MgZn5 is a metal, with no band gap. The band gap is 3.5 eV in CsMg0.25W1.75O6, against 1.6 eV in Cu2MgSnS4. Mg3Sb1.5Bi0.5 is known to have a band gap of approximately 0.28 eV.